- BaTiO3 (R3m): Ferroelectric ordering (Curie) temperature, rhombohedral to cubic paraelectric in one dielectric anomaly, with 13% of Ti replaced by Sn; down from a Curie point of 130 C in undoped BaTiO3: value (measured) 27 degrees C
- BaZrO3 (Pm-3m, powder): Temperature of the octahedral-tilting transition from cubic Pm-3m (above) to tetragonal I4/mcm (below) when 20% of the Ba in BaZrO3 is replaced by Ca (Ba0.8Ca0.2ZrO3); it rises with Ca content: value (measured) 225 degrees C
- BaTiO3 (R3m): Rhombohedral-to-orthorhombic ferroelectric transition temperature on heating with 7% of Ti replaced by Sn, up from -64 C in undoped BaTiO3: value (measured) 24 degrees C
- Li2TiO3 (C2/c, powder): Li/Ti cation ordering temperature of Li2TiO3 on cooling: below it the layered, cation-ordered monoclinic (beta) phase starts to form from the cubic rock-salt (gamma, Fm-3m) phase in which Li and Ti share one site at random: value (measured) 1160 degrees C
- TiC (Fm-3m): Critical temperature of the miscibility gap in rock-salt TiC-HfC solid solutions: above it Hf replaces Ti in any proportion, below it the alloy unmixes into Ti-rich and Hf-rich carbides: value (measured) 1780 degrees C